Laboratory data

By experiment, one obtains for MgF2 (P42/mnm, at the Mg site, by nuclear magnetic resonance, on a powder, for Mg) a field gradient asymmetry of 0.32.
Measurements on LiH2PO4 (Pna21, by nuclear magnetic resonance, on a single crystal, for Li) yield a field gradient asymmetry of 0.37.
Measurements on SrSO4 (Pnma, by solid-state NMR, on a powder, for Sr) yield a field gradient asymmetry of 0.7.